Experimental results

composition, source, value [at.% Pt]
"Nb (Im-3m, 1423 K): Approximate equilibrium solubility limit of Pt in bcc Nb at 1150 °C (the most Pt that the solid solution holds before a second phase forms)", experimental, 5
"MnPt3 (Pm-3m, film, 100 nm): Pt content at which MnPt3 films turn from cubic to tetragonal as Zn replaces Pt (75 at.% Pt is undoped; cubic above this value, tetragonal below, both coexisting at it; films with 4-13 at.% Zn and 17-29 at.% Mn; Mn0.25Pt0.67Zn0.08 is tetragonal)", experimental, 69